For Sr3.00N0.97O0.050Bi1.060, the energy gap is 0.89 eV. The energy gap in SrCl₂ amounts to about 7.5 eV. SrIBr possesses an energy gap of about 5.7 eV. For Sr(ZnSb)₂, Eg = 0.27 eV. The conduction band of Cu₂SrSiS₄ lies approximately 3.04 eV above its valence band. The energy gap in SrHfO₃ amounts to 6.1 eV.